Nb0.1Ti0.9 has no bandgap: it is a metal. The conduction band of Sr2GaNbO6 lies 3.8 eV above its valence band.